For Ba₅Ta₄O₁₅, the gap is around 3.9 eV. BaZr0.84Fe0.16O3 is a semiconductor whose gap is around 3.0 eV. For Ba₃NaN, the gap is zero. For BaFe₂(PO₄)₂, $E_g$ = 1.5 eV.